Table 7. Forbidden gap of some solids
Material	E_g (eV)
calcium gadolinium aluminum oxide	4.5
CaNi₂	0